SbTeI has a band gap of 1.28 eV. CeSb2 is a metal, with no band gap.